Experimental results

compound, source, linear thermal expansion coefficient [10⁻⁶/K]
"MgAl2O4 (Fd-3m, 295 K)", measured, 5.95
"SrBPO5 (P3121, along c, 323 to 573 K)", measured, 7.81
"LiInSe2 (Pna21, powder, along b, 303 to 703 K)", measured, 16.1
"Mg3N2 (Ia-3, film, 100 nm, 300 to 900 K)", measured, 11.4
"CaCu3Ti3.76Fe0.24O12 (Im-3, 298 K)", measured, 8.6
"Zr2Co0.456Ni0.544 (I4/mcm, 303 to 573 K)", measured, 10.7
"AlHO2 (Pnma, along c, 300 K)", measured, 9.03
"MgH18SO13 (P21/c, powder, 250 K)", measured, 37.7
"AlN (P63mc, film, in the basal plane, 298 to 673 K)", measured, 4.65
"BPO4 (I-4, powder, 298 to 1173 K)", measured, 9.4
"LiI (Fm-3m, 300 K)", measured, 59.4
"Ir0.71Re0.29 (P63/mmc, 293 K)", measured, 4.91
"Ti2InC (P63/mmc, polycrystal, 300 to 1273 K)", measured, 9.5
"TiN (Fm-3m, powder, 298 to 1273 K)", measured, 9.61
"Ni2Si (Pnma, powder, along c, 295 to 1173 K)", measured, 18.4
"B13N2 (R-3m, powder, along c, 298 to 1273 K)", measured, 8.9